LaS0.813Se0.187F possesses a bandgap of approximately 2.53 eV. What is the bandgap of LaFe0.5Mo0.5O3? It is approximately 2.03 eV.